Band gap
- YbAlO3: 5.0 eV
- YbB6: 0.3 eV
- YbFe2Al10: 0 eV
- NaYbS2: 2.7 eV